The band gap in Er3GaS6 amounts to 3.08 eV.

Consider CuAl0.5Ga0.5Se2, which has a band gap of 2.21 eV.